The energy gap of Ba3(VO4)2 is about 3.8 eV. How wide is the energy gap in YVO4? It's 3.7 eV. What is the energy gap of V2O3? It is 0.6 eV. TbV2BiO8 is characterized by an energy gap of 2.62 eV.